composition & method & band gap [eV] \\
\hline
BaSn0.95Zn0.05O3 (Pm-3m, diffuse reflectance) & experiment & 3.14 \\